Energy gap
- chromium(III) oxide chloride: 2.8 eV
- chromium sulfide bromide: 1.5 eV
- praseodymium chromite (PrCrO₃): 3.2 eV
- HoFe0.5Cr0.5O3: 1.94 eV